The band gap is 0 eV for Cr5Si3 and 2.5 eV for MnCr2O4.